| Material | Band gap (eV) |
|---|---|
| K₂Ag₂Sn₂S₆ | 2.43 |
| KLaTiO₄ | 4.09 |
| KBi₃S₅ | 1.26 |
| KSc(SeO₃)₂ | 5.4 |
| Kr | 11.61 |
| LaRu₄P₁₂ | 0 |